Measured properties

Experiment gives Lu0.25Y0.75CrO4 (I41/amd) a unit cell of a = 7.09 Å, c = 6.24 Å.
Experiment gives ZrFe2 (Fd-3m) a unit cell of a = 7.09 Å, 14.8 Å³ per atom.